Bi2CrO6 possesses a band gap of about 2.05 eV.

Dichromium boride (Cr2B) is a metallic conductor, and has no band gap.

Chromium vanadate has a 2.6 eV band gap.

Chromic bromide is a semiconductor whose band gap is approximately 1.48 eV.

Dichromium trisulfide (Cr2S3) is known to have a band gap of 0.9 eV.

Cr23C6 has a band gap of 0 eV. It is a metal.